The band gap is 0.31 eV for PbTe0.6Se0.35S0.05 and 0 eV for SnMo6S8.